| Compound | $E_g$ (eV) |
|---|---|
| ScV0.5P0.5O4 | 3.46 |
| potassium trivanadate (KV3O8) | 1.91 |
| TbV2BiO8 | 2.62 |
| tetravanadium heptoxide | 0.15 |